The valence and conduction bands of Nb₃O₇F are separated by 3.39 eV. SrLa₄Ti₄O₁₅ is a wide-gap material. Its band gap is 3.82 eV. The conduction band of Ba₂ScSbO₆ lies approximately 4.2 eV above its valence band. Consider BiB₂O₄(OH), which has a band gap of about 4.28 eV.